UIr₂Si₂ is a metallic conductor, and has no band gap.

UTeO is a metallic conductor, and has no band gap.

What is the band gap of uranium beryllide (UBe₁₃)? It has none, as it is a metal.

The band gap of U₃Cu₃Sn₄ is 0 eV, as it is metallic.